SmFe4P12 is a metallic conductor, and has no band gap.

The band gap of Dy(FeGe)2 is 0 eV, as it is metallic.

What is the band gap of Y2FeC4? It has none, as it is a metal.

What is the band gap of Ca2FeClO3? It is 2.19 eV.

LaFe4As12 is metallic, so its band gap is 0 eV.

The band gap in BaFe2S3 amounts to 0.16 eV.

How wide is the band gap in UFe4P12? It's about 0.05 eV.

Ba2FeSbS5 has a band gap of around 0.95 eV.

Sc6FeTe2 is a metal (Eg = 0 eV).

Consider HoFeO3, which has a band gap of about 2.07 eV.